| Crystal | E_g (eV) |
|---|---|
| Cu2.06Zn1.02Ge0.57Si0.41Se4 | 1.54 |
| Mg2GeSe4 | 2.02 |
| KSc(SeO3)2 | 5.4 |
| GaSe0.7Te0.3 | 1.79 |
| Ba4SiSb2Se11 | 1.43 |
| Ga2Se3 (sphalerite) | 1.98 |